compound	value (lab-measured) [% of Si atoms]
Si(NiO2)2 (Fd-3m): Share of all Si atoms that sit on octahedral Ni sites (Si-on-Ni antisites, paired with Ni on Si sites) in Ni2SiO4 spinel grown at 55 kbar and 1400 C; uncertainty 1.2 percentage points, so consistent with none	0.5